Reported measurements

compound & method & value [GPa] \\
\hline
GaAs (P63mc, powder): Pressure at which wurtzite GaAs transforms on compression to the orthorhombic high-pressure phase (Cmcm, a distorted rocksalt structure, not ideal rocksalt or NiAs type); uncertainty 0.9 GPa; an upstroke value, not an equilibrium pressure & experiment & 18.7 \\
V3Si (Pm-3n): Hydrostatic pressure at which the cubic-to-tetragonal (martensitic) transition temperature of V3Si, which falls linearly with pressure, comes down to the rising superconducting Tc, so that the lattice transformation is suppressed (extrapolated from measurements up to 1.8 GPa) & experiment & 2.4 \\
BaH2 (Pnma, powder): Bulk modulus of BaH2 after the change from Pnma to the P63/mmc (Ni2In-type) phase, from a third-order Birch-Murnaghan fit to room-temperature compression data up to about 50 GPa & experiment & 31.5 \\
Li2S (Fm-3m, powder, 298 K): Pressure at which cubic antifluorite Li2S transforms reversibly to the orthorhombic (anticotunnite-type, Pnma) phase, on increasing pressure at 298 K (approximate) & experiment & 12 \\
FeB4 (Pnnm): Zero-pressure bulk modulus K0 = -V dP/dV (positive: the cell shrinks under pressure), from a third-order Birch-Murnaghan fit of unit-cell volume against pressure up to about 40 GPa at room temperature, with K' = 3.5(3) and V0 = 72.79(4) cubic angstrom per cell; uncertainty 5 GPa & experiment & 252 \\
Cs2SnCl6 (Fm-3m): Pressure up to which Cs2SnCl6 was seen to stay cubic (Fm-3m) on compression, with no transition to a tetragonal or monoclinic phase; this is the highest pressure studied, so a lower bound and not a transition pressure & experiment & 20 \\
Fe2O3 (R-3c, corundum type, 300 K): hematite to distorted perovskite zeta phase, cold compression & experiment & 54 \\
BaF2 (Fm-3m, fluorite to cotunnite, 300 K): fluorite to cotunnite-type & experiment & 3 \\
CaO (Fm-3m, powder, B1 rocksalt to B2 CsCl-type): B1-B2 transition & experiment & 57.8 \\
Ir (Fm-3m, 300 K): Zero-pressure bulk modulus B0 = -V dP/dV of fcc Ir at 300 K, from an equation-of-state fit to cell volume against pressure up to about 65 GPa in argon (fitted with V0 = 56.58 A^3 per 4-atom cell and B0' = 3.1); positive means the cell shrinks under pressure & experiment & 383 \\
YS (Fm-3m, powder): Pressure up to which the rock-salt structure was seen to persist on compression; no transition was found, so this is the highest pressure reached and only a lower bound on any transition pressure & experiment & 23 \\
Te (P3221): Hydrostatic pressure at which trigonal Te begins to transform to its first high-pressure phase on compression at room temperature, seen as the E(2) Raman mode turning from weak hardening to softening & experiment & 4 \\